It takes 0.86 eV to lift an electron across the band gap of thallium indium telluride (TlInTe2). Ce3In is metallic, so its band gap is 0 eV. Consider Ca2InSbO6, which has a band gap of 4.5 eV. The conduction band of InCuSeS lies around 1.2 eV above its valence band. Ga0.917In0.083As0.079Sb0.921 possesses a band gap of 0.62 eV. The band gap of CaAuIn2 is 0 eV, as it is metallic. Indium sesquioxide (In2O3) has a 2.8 eV band gap. Consider NaInS0.5Se1.5, which has a band gap of 2.48 eV. The accepted value for the band gap of indium antimonide (InSb) is around 0.17 eV. The valence and conduction bands of BaIn2O4 are separated by about 2.8 eV.